Ba2Ti2Fe2As4O is a metallic conductor, and has no energy gap. AsI3(S8)3 ($E_g$ = 2.31 eV) is a semiconductor. Another example is magnesium silicon arsenide, with an energy gap of 1.83 eV. LaNi2AsN is a metal ($E_g$ = 0 eV).